Reported measurements

La2Co15.8Ti1.2 (R-3m) by measurement -> saturation moment per atom 1.121 μB
GdBiPt (F-43m, 1.4 K) by measurement -> saturation moment per atom 2.167 μB
Fe0.2Co0.2Ni0.2Cr0.2Pd0.2 (Fm-3m, 5 K) by measurement -> saturation moment per atom 0.52 μB
GdPt (Pnma, polycrystal, 4.2 K) by measurement -> saturation moment per atom 3.35 μB
YFe2 (Fd-3m, 4.2 K) by measurement -> saturation moment per atom 0.9667 μB
FeMnVAl (F-43m, quaternary Heusler with Fe/Mn disorder, 3 K) by measurement -> saturation moment per atom 0.21 μB
KCeSe2 (R-3m, in the basal plane, 0.42 K) by measurement -> saturation moment per atom 0.25 μB
Cs2AgF4 (Cmce, powder, K2NiF4-type layered perovskite, 5 K) by measurement -> saturation moment per atom 0.1143 μB